Ge0.946Sn0.054's gap is 0.61 eV. TaGeSi has no gap: it is a metal. Take the gap of Li2GeO3 to be around 6.0 eV. The conduction band of GeS0.79Se0.21 lies 1.49 eV above its valence band. The gap of GeTe is around 0.7 eV. The valence and conduction bands of MnCu2GeSe4 are separated by 1.48 eV. GeSe2's gap is 2.5 eV. The conduction band of Cs2CdGe3Se8 lies around 2.49 eV above its valence band. LiGe2N3 is known to have a gap of around 4.16 eV. The valence and conduction bands of Tl4GeS4 are separated by 2.1 eV.